## SrFe2As2 (Fmmm, in the basal plane, 10 K)
Measured results
plasma energy: 0.589 eV

## MoN0.98 (Fm-3m, film, 295 K)
Measured results
plasma energy: 9.69 eV

## CoSi2 (Fm-3m, film)
Measured results
plasma energy: 5.8 eV

## Pd (Fm-3m)
Measured results
plasma energy: 5.46 eV

## Ti0.70Sc0.30N (Fm-3m, film)
Measured results
plasma energy: 6.48 eV

## ZrN (Fm-3m, film, 295 K)
Measured results
plasma energy: 8.07 eV

## IrTe2 (P-3m1, in the basal plane, 300 K)
Measured results
plasma energy: 4.84 eV

## FeSn (P6/mmm, along c)
Measured results
plasma energy: 2.38 eV